Cs2MnP2Se6 is a semiconductor with a bandgap of 2.19 eV.

For As0.19P0.81, the bandgap is approximately 0.2 eV.

YRu4P12 has a bandgap of 0 eV. It is a metal.

KSrPS4 possesses a bandgap of around 3.92 eV.

The bandgap of W3P is 0 eV, as it is metallic.

LaNi2P2 is a metal, with no bandgap.

Te2P2O9 has a wider bandgap (4.3 eV) than RhP2 (1.0 eV).

The conduction band of CoP3 lies 0.43 eV above its valence band.

The bandgap of Pb2P2S6 is 2.57 eV.